Reported measurements

## TiNi (P21/m, powder, 10 K)
Measured results
unit cell: a = 2.884 Å, b = 4.11 Å, c = 4.665 Å

## SrLiP3O9 (P-1, 296 K)
Measured results
unit cell: 12.39 Å³ per atom

## Dy3Ni2In4 (P-6, powder)
Measured results
unit cell: a = 7.699 Å, c = 3.745 Å

## BN (P63/mmc, powder, hexagonal layered (h-BN), 300 K)
Measured results
unit cell: a = 2.504 Å, c = 6.658 Å

## CdSb2O6 (P-31m, powder)
Measured results
unit cell: a = 5.24 Å, c = 4.796 Å

## C52H32 (P21/c, 200 K)
Measured results
unit cell: b = 12.952 Å

## P2Ru (Pnnm)
Measured results
unit cell: a = 5.117 Å, b = 5.891 Å, c = 2.871 Å, 14.42 Å³ per atom

## PH15C6N2O3 (P212121, 293 K)
Measured results
unit cell: a = 6.642 Å, b = 9.943 Å, c = 14.057 Å, 8.60 Å³ per atom

## CsLi5MnP4O14 (Pbcn, 293 K)
Measured results
unit cell: a = 5.102 Å, b = 19.717 Å, c = 12.557 Å, 12.63 Å³ per atom

## Ba2EuSbO6 (Fm-3m)
Measured results
unit cell: a = 8.489 Å, 15.29 Å³ per atom

## Tl2ZnI4 (P21)
Measured results
unit cell: a = 7.661 Å, b = 7.971 Å

## NdCo4Al (P6/mmm, 295 K)
Measured results
unit cell: a = 5.073 Å, c = 4.036 Å

## Ag0.05Bi2Se3 (R-3m, doped, rhombohedral tetradymite-type, hexagonal setting, 100 K)
Measured results
unit cell: a = 4.146 Å, c = 28.66 Å

## Th2Al (I4/mcm)
Measured results
unit cell: a = 7.618 Å

## Yb7Au3 (P63mc)
Measured results
unit cell: a = 10.372 Å, c = 6.514 Å, 30.34 Å³ per atom

## Co3TeO6 (R3, 297 K)
Measured results
unit cell: a = 5.194 Å, c = 13.824 Å

## CaW0.78Mo0.22O4 (I41/a)
Measured results
unit cell: a = 5.24 Å, c = 11.381 Å

## Mg0.33Zn0.67O (P63mc)
Measured results
unit cell: a = 3.265 Å

## CaTaO2N (Pnma)
Measured results
unit cell: a = 5.619 Å, b = 7.893 Å, c = 5.549 Å

## Lu2CCl2 (R-3m, 3-layer polytype)
Measured results
unit cell: a = 3.602 Å, c = 27.16 Å

## SrCu0.9975Co0.0025O2 (Cmcm)
Measured results
unit cell: a = 3.575 Å, b = 16.337 Å, c = 3.911 Å

## DySb2O4Cl (P4212)
Measured results
unit cell: c = 8.803 Å

## KAg2PS4 (I-42m, 293 K)
Measured results
unit cell: a = 6.598 Å, c = 8.155 Å

## MgIn2S4 (Fd-3m)
Measured results
unit cell: a = 10.687 Å, 21.80 Å³ per atom